Values from experiment

Q: What unit cell has been measured for Co2CrAl (Fm-3m, L21 full Heusler)?
A: a = 5.73 Å.

Q: What unit cell has been measured for CeInAu (P-62m)?
A: a = 7.698 Å, c = 4.256 Å, 24.27 Å³ per atom.

Task: give the experimental result for CdS (P63mc, film).
Answer: unit cell a = 4.135 Å, c = 6.733 Å

Task: give the experimental result for NiAs2 (Pnnm, powder).
Answer: unit cell a = 4.758 Å, b = 5.795 Å, c = 3.545 Å

Q: What unit cell has been measured for LaOF (P4/nmm, powder, 298 K)?
A: a = 4.08 Å, c = 5.798 Å.

Task: give the experimental result for Ca4LaB3O10 (Cm).
Answer: unit cell a = 8.168 Å, b = 16.081 Å, c = 3.63 Å

Q: What unit cell has been measured for LaTi0.5Ni0.5O3 (Pnma)?
A: c = 5.52 Å.

Q: What unit cell has been measured for Al1.99Fe0.01SiO5 (Pnma)?
A: b = 5.766 Å.

Task: give the experimental result for Bi0.88Sm0.12Fe0.94Mn0.06O3 (R3c, rhombohedral perovskite, hexagonal setting, 300 K).
Answer: unit cell a = 5.564 Å, c = 13.777 Å

Q: What unit cell has been measured for CrO2 (P42/mnm, powder, rutile)?
A: a = 4.423 Å, c = 2.918 Å.

Task: give the experimental result for SmNbO4 (C2/c, powder).
Answer: unit cell b = 11.18 Å

Task: give the experimental result for Ta0.8Hf0.2 (Im-3m).
Answer: unit cell a = 3.351 Å

Q: What unit cell has been measured for K2SiAs2 (Ibam)?
A: a = 6.999 Å.

Task: give the experimental result for LiFePO4 (Pnma, 293 K).
Answer: unit cell a = 10.324 Å, b = 6.006 Å, c = 4.69 Å, 10.39 Å³ per atom

Task: give the experimental result for BH5C6Br2 (Pbca, 173 K).
Answer: unit cell a = 7.829 Å, b = 17.72 Å, c = 11.084 Å, 13.73 Å³ per atom

Task: give the experimental result for Pb4V2(Se2O7)3 (Fdd2, 296 K).
Answer: unit cell c = 13.015 Å

Task: give the experimental result for Rb2NaVF6 (Fm-3m).
Answer: unit cell a = 8.468 Å, 15.18 Å³ per atom

Task: give the experimental result for La3MnGaS7 (P63).
Answer: unit cell a = 10.215 Å, c = 6.024 Å, 22.68 Å³ per atom

Task: give the experimental result for Li3N (P6/mmm, powder, alpha, hexagonal, 300 K).
Answer: unit cell a = 3.651 Å, c = 3.872 Å

Q: What unit cell has been measured for MnCoSi (Pnma)?
A: a = 5.819 Å, b = 3.691 Å, c = 6.853 Å, 12.27 Å³ per atom.

Q: What unit cell has been measured for Nd4Se3N2 (C2/c)?
A: 23.47 Å³ per atom.

Task: give the experimental result for Mg1.84Fe0.16SiO4 (Imma).
Answer: unit cell a = 5.704 Å, b = 11.453 Å, c = 8.268 Å

Task: give the experimental result for CeRh3 (Pm-3m).
Answer: unit cell a = 4.023 Å, 16.28 Å³ per atom

Task: give the experimental result for C14H22I2N2O4PtS2 (P-1, 293 K).
Answer: unit cell 11.92 Å³ per atom